With a band gap of around 0.7 eV, GaSb is a semiconductor.

GaP0.5As0.5 exhibits a band gap of around 2.03 eV.

For Al0.2Ga0.8Sb, $E_g$ = 0.94 eV.

Consider Cu0.735Ga0.71Ge0.285S2, which has a band gap of 2.11 eV.